| compound | thermal conductivity [W/(m K)], experimental |
|---|---|
| ZnSe (F-43m, 300 K) | 19 |
| Ca0.98Fe4Sb12.08 (Im-3, 97% dense, subtracted, 300 K) | 1.61 |
| TiCoSb (F-43m, polycrystal, 300 K) | 24 |
| AgGaTe2 (I-42d, polycrystal, 300 K) | 1.7 |
| Li2TiO3 (C2/c, polycrystal, 300 K) | 3 |
| ThO2 (Fm-3m, polycrystal, 93.7% dense, 300 K) | 15.4 |
| Pb0.7Sn0.3Te0.2Se0.8 (Fm-3m, subtracted, 295 K) | 0.61 |
| Sb2S3 (Pnma, 300 K) | 1.3 |
| FeCuO2 (R-3m, 304 K) | 6 |
| Gd3Ga5O12 (Ia-3d, 295 K) | 8.2 |
| CaF2 (Fm-3m, 295 K) | 9.7 |
| ZnSnAs2 (I-42d, polycrystal, 300 K) | 5.6 |